Experimental results

HC6Br5O (C2/c, 200 K) | experimental | unit cell 18.61 Å³ per atom
CsTl0.9Cl3 (Fm-3m, 100 K) | experimental | unit cell a = 10.823 Å
YbV4O8 (P21/c, 50 K) | experimental | unit cell 10.68 Å³ per atom
H8C6SN2O4 (P21, 293 K) | experimental | unit cell 10.66 Å³ per atom